Laboratory data

Pd17Se15 (Pm-3m, from 2 to 15 K, by heat capacity, on a polycrystal) by measurement -> Sommerfeld coefficient 22 mJ/(mol K²)
La (P63/mmc) by measurement -> Sommerfeld coefficient 9.45 mJ/(mol K²)